Ytterbium arsenide (YbAs) is a metal, with no gap. How wide is the gap in NaYbO2? It's 4.5 eV. Consider MgYb2S4, which has a gap of around 2.5 eV. Ytterbium(III) sulfide (E_g = 2.38 eV) is a semiconductor.